The conduction band of Cu2MgSn3S8 lies approximately 1.65 eV above its valence band.

The bandgap in Eu(MgBi)2 amounts to 0.3 eV.

MgCu2 is a metal, with no bandgap.

Eg(Li4MgGe2S7) = 4.12 eV.

The bandgap is 2.96 eV in MgGa2Se4 (I-4), against 1.68 eV in Mg2NiH4.